Table 3. Band gap of some solids
Material	Eg (eV)
UNi2	0
Ti0.9688V0.0312O2	3.22
Ti0.875V0.125O2	2.59
VRu	0
VH0.5	0
trilithium vanadate (Li3VO4)	3.87
Sr4V2(Se2O7)3	2.66
vanadium triiodide (VI3)	0.7
Cs2NaVCl6	2.64
Lu0.5Tb0.5VO4	3.0